Band gap
- zirconium nitride (ZrN): 0 eV
- tricopper nitride: 1.75 eV
- SrSiN2: 4.2 eV
- copper(I) azide (CuN3): 4.17 eV